How wide is the bandgap in FePS? It's 0.25 eV. For In2FeS3.6Se0.4, the bandgap is 1.33 eV. For FeCo, the bandgap is zero. The bandgap of BaFe1.79Se3 is 0.3 eV. For Fe₂GeS₄, the bandgap is 1.36 eV. Eg(BaFe₂Se₃) = 0.25 eV. What is the bandgap of LaFe₄As₁₂? It has none, as it is a metal. MnFeCoGe is a metal (Eg = 0 eV). The accepted value for the bandgap of FeGa2.724Al0.276 is about 0.42 eV. FeSi exhibits a bandgap of 0.06 eV.